Li2CdGeS4 has a 3.15 eV band gap.

CoNi2S4 has no band gap: it is a metal.

NiC2(SN)2 is a semiconductor. Its band gap is approximately 2.5 eV.

SrGa2S4 has a 4.4 eV band gap.

La4InSbS9 exhibits a band gap of 2.07 eV.

The band gap of SrS is approximately 4.1 eV.

MgDy2S4 is known to have a band gap of 2.38 eV.

What is the band gap of NbPbS3? It has none, as it is a metal.

It takes about 2.5 eV to lift an electron across the band gap of As4S4.

For BaHf0.54Zr0.46S3, the band gap is 1.94 eV.